Measured properties

Experiment gives Na3.7NiTeO6 (P-1, 3 K) a unit cell of a = 5.387 Å, b = 5.643 Å, c = 9.527 Å.